Experimental results

[experimental] C2HSe (C2/c, 295 K): unit cell = 16.01 Å³ per atom
[experimental] NdFeAsO (P4/nmm, powder, tetragonal ZrCuSiAs type, 175 K): unit cell = a = 3.961 Å, c = 8.572 Å
[experimental] AlPH4O6 (P21/c): unit cell = 8.68 Å³ per atom
[experimental] Li2PbO3 (C2/c): unit cell = a = 5.45 Å, b = 9.26 Å, c = 5.48 Å